| Crystal | E_g (eV) |
|---|---|
| BiNiO3 | 1.1 |
| BiRh | 0 |